LiEuPSe₄ has a band gap of about 2.0 eV. The accepted value for the band gap of lithium hexathiohypodiphosphate is 3.74 eV. The conduction band of Li0.5Ag0.5GaSe2 lies 2.2 eV above its valence band. For lithium barium fluoride (LiBaF₃), $E_g$ = 9.8 eV. Another example is lithium tetraborate, with a band gap of 10.1 eV. $E_g$(Li₂ZnGeS₄) = 4.07 eV.